How wide is the band gap in lead selenohypodiphosphate? It's 1.88 eV.

Another example is KPAuSe3, with a band gap of around 1.93 eV.

The band gap of Pb3Se2Br2 is 1.48 eV.

Take the band gap of GaTe0.6Se0.4 to be approximately 1.78 eV.

Pb0.94Sn0.06Se0.94Te0.06 has a band gap of about 0.16 eV.

The band gap in Cs2MnP2Se6 amounts to 2.19 eV.

Sr2GeSe4 exhibits a band gap of about 2.0 eV.

Hafnium(IV) selenide and Na4MgSi2Se6 have band gaps of 1.13 and 2.85 eV, respectively.

Cu2OSeO3 is a semiconductor with a band gap of 2.5 eV.